What is the bandgap of Zn0.5Mg0.5Ga2O4? It is 4.75 eV.

How wide is the bandgap in ZrTiO4? It's around 3.65 eV.